The accepted value for the band gap of LiNiPO₄ is around 5.1 eV. The band gap in CuP₂ amounts to around 1.55 eV. Eg(LaZnPO) = 1.5 eV. How wide is the band gap in In3As1.989P1.011? It's 0.7 eV.